SiSbTe3 (R-3, powder, optical absorption edge) | lab-measured | band gap 0.6 eV
SrIn2O4 (Pnma, powder, orthorhombic, diffuse reflectance) | lab-measured | band gap 3.7 eV
Ba3In2Ag2Se2O5 (I4/mmm, powder, diffuse reflectance) | lab-measured | band gap 1.4 eV
SnH5CI2BrN2 (Amm2, film, onset of the photocurrent (IPCE) spectrum) | lab-measured | band gap 1.6 eV